It takes 0.95 eV to lift an electron across the forbidden gap of Cs2AgTlBr6.

Consider AgGaSiSe4, which has a forbidden gap of 2.63 eV.

The forbidden gap is 3.1 eV in Ag2Nb4O11, against 1.95 eV in Ag6PS5Br.

Ag2SnSe3 (E_g = 0.81 eV) is a semiconductor.

Ag3AuSe2 is characterized by a forbidden gap of about 0.9 eV.

NaAg2 is a metallic conductor, and has no forbidden gap.

The forbidden gap in Ag2O amounts to 1.2 eV.

AgGaSe2 has a 1.8 eV forbidden gap.

The forbidden gap in CsAgCdS2 amounts to 2.42 eV.